Values from experiment

composition, source, electric polarisation [μC/cm²]
"LiTaO3 (R3c, along c)", experimental, 50